Calcium tin oxide (CaSnO3) has a band gap of approximately 4.4 eV. For calcium sulphide, Eg = 4.4 eV. Calcium ruthenium trioxide has no band gap: it is a metal. The band gap of CaMo6S8 is 0 eV, as it is metallic. CaNi3 has a band gap of 0 eV. It is a metal. Potassium calcium fluoride (KCaF3) has a 10.86 eV band gap.